Some typical values of the band gap are 0.18 eV for Al₂(FeSi)₃, 0 eV for Ti₂AlN, 0 eV for PrV₂Al₂₀ and 6.0 eV for Ca₃Al₂Ge₃O₁₂.